Measured properties

When SiC (P63mc, 6-layer polytype, at 589 nm) is measured, the birefringence is 0.043.
Researchers measured SiC (R3m, 21-layer polytype, at 584 nm) and found that its birefringence is 0.038.